Table 7. Band gap of some solids
Material	$E_g$ (eV)
ZnYb2S4	2.5
YbS	1.0
YbAlO3	5.0
YbB6	0.3
Yb	0
YbNi2	0
Yb(MnSb)2	0.4
YbOs4Sb12	0
LaYbS3	1.6
YbVO4	3.79